Laboratory data

formula & method & elastic constant C55 [GPa] \\
\hline
Ca0.9988Sr0.0012CO3 (Pnma) & experiment & 40.9 \\